KTaO3 (perovskite) is a wide-gap material with a bandgap of 3.57 eV.

With a bandgap of 1.8 eV, K7TaAs4 is a semiconductor.

What is the bandgap of KFeS2? It is 0.35 eV.

The bandgap of K2PdC2 is 2.55 eV.